The energy gap is 2.58 eV for YCuOSe, 2.06 eV for Y4GaSbS9, 1.0 eV for ytterbium(II) sulfide (YbS), 4.9 eV for ytterbia (Yb2O3), 0 eV for GePtYb and 1.9 eV for NaYbSe2.